With a band gap of 3.7 eV, YVO4 is a wide-gap material. What is the band gap of V3N? It has none, as it is a metal. YVO3 exhibits a band gap of 1.7 eV. What is the band gap of Ca2V2O7? It is 2.67 eV. How wide is the band gap in PrVO4? It's 3.06 eV. V3Pt has no band gap: it is a metal. The band gap of GaV4Se8 is 0.17 eV. ZrV2 is a metal, with no band gap. For ScV0.2P0.8O4, the band gap is 4.18 eV. LiVO3 (Eg = 3.1 eV) is a wide-gap material.